Band gap
- SrCuO2: 1.42 eV
- Bi2TeO5: 3.21 eV